Sodium indate is a wide-gap material. Its band gap is approximately 3.9 eV.

The accepted value for the band gap of Na₂H₃C₃N₃O₄ is around 5.06 eV.

$E_g$(NaSnP) = 0.95 eV.

For cesium sodium indium chloride, the band gap is 4.9 eV.

NaCu₅S₃ has a 0.49 eV band gap.

The band gap in Na₂Ga₂SnS₆ amounts to 2.29 eV.